Ba3S(GeOS3) exhibits a band gap of 3.63 eV. The band gap of Cu0.88Ga0.815Ge0.17S2 is approximately 2.15 eV.